La2O2SO4 exhibits a bandgap of 5.3 eV. LaRu4As12 has a bandgap of 0 eV. It is a metal. The valence and conduction bands of La3Se4Cl are separated by 1.75 eV. How wide is the bandgap in lanthanum phosphate (LaPO4)? It's approximately 8.7 eV. For La3Pd5Si, the bandgap is zero. CaLa4Ti4O15 is a wide-gap material with a bandgap of 3.79 eV. For lanthanum trichloride, the bandgap is about 7.0 eV. La0.75Y0.25 is a metal, with no bandgap. La2Sb has no bandgap: it is a metal. What is the bandgap of LaRh3? It has none, as it is a metal.